HgGaInS4 is known to have a band gap of 2.41 eV.

YHg3 has a band gap of 0 eV. It is a metal.

The accepted value for the band gap of CsHgNCl2O3 is about 3.1 eV.

The accepted value for the band gap of Cs2HgSn3Se8 is around 1.96 eV.

Hg3Te2I2 is characterized by a band gap of 1.93 eV.

The conduction band of HgCl2 lies 4.4 eV above its valence band.